Some typical values of the forbidden gap are 0.6 eV for AgBi3S5, 1.94 eV for Er2Ti2S2O5, 3.1 eV for LaOCuS, 2.5 eV for CdDy2S4, 2.17 eV for NaSnAsS4 and 0 eV for Ti3S.